Experimental results

Q: What unit cell has been measured for GdP3C3NClO13 (Cc, 298 K)?
A: 17.33 Å³ per atom.